Reported measurements

formula, source, value [V]
"Pd (Fm-3m, surface, (100) face, fcc): work function change (increase) on CO adsorption at coverage 1/2, relative to clean surface", experimental, 0.75